{"formula": "BaMg4Si3 (P4/mmm)", "source": "experimental", "unit cell": "c = 8.615 Å"}
{"formula": "K2CdH4C4Se4N4O2 (C2/c, 170 K)", "source": "experimental", "unit cell": "18.75 Å³ per atom"}
{"formula": "Ba0.75Ca0.25TiO3 (P4mm, ceramic, tetragonal perovskite, 300 K)", "source": "experimental", "unit cell": "a = 3.976 Å, c = 4.02 Å"}
{"formula": "NaSbF6 (Pa-3)", "source": "experimental", "unit cell": "a = 8.18 Å, 17.10 Å³ per atom"}
{"formula": "PdGe (Pnma)", "source": "experimental", "unit cell": "a = 5.782 Å, b = 3.481 Å, c = 6.259 Å"}
{"formula": "Cs(BH)3 (Fm-3m)", "source": "experimental", "unit cell": "a = 9.564 Å"}
{"formula": "C2SeS2N2 (Pnma)", "source": "experimental", "unit cell": "a = 9.87 Å, b = 13.03 Å, c = 4.44 Å, 20.39 Å³ per atom"}
{"formula": "KN3 (I4/mcm)", "source": "experimental", "unit cell": "c = 7.094 Å"}